Band gap
- CuTeBr: 1.4 eV
- Cu₂CdSnS₄: 1.38 eV
- Sr0.95Ti0.95Cu0.05O3: 3.27 eV
- Ca₂CuO₃: 1.7 eV